AuPb3 is a metal, with no band gap. Pb7Bi4Se13 exhibits a band gap of 0.29 eV. What is the band gap of PbGeS3? It is approximately 2.57 eV. Consider Pb3Nb2O8, which has a band gap of 2.72 eV. The band gap is 2.6 eV in V2PbO6, against 0.3 eV in PbTe0.65Se0.35. Pb2VO2(SeO3)2Cl and Cs4PbCl6 have band gaps of 2.41 and 4.37 eV, respectively. Pb2NbO2(SeO3)2Cl is characterized by a band gap of approximately 3.67 eV. PbClF (Eg = 5.2 eV) is an insulator.